Forbidden gap
- RbPbCO3F: 4.1 eV
- Cs2LiVO4: 3.7 eV
- cadmium tellurite: 3.9 eV
- Be0.6Zn0.4O: 5.01 eV
- Ce2TeO2: 2.1 eV
- Sr0.97La0.03TiO3: 3.12 eV
- terbium tantalate (TbTaO4): 4.0 eV
- YTaN2O: 2.1 eV
- calcium metatantalate: 4.0 eV
- BaZnBO3F: 5.56 eV